{"formula": "Sr0.8La0.2FeO2.934 (Pm-3m)", "source": "experimental", "unit cell": "a = 3.87 Å"}
{"formula": "MnGa2Co (Fm-3m, powder, 300 K)", "source": "experimental", "unit cell": "a = 5.83 Å"}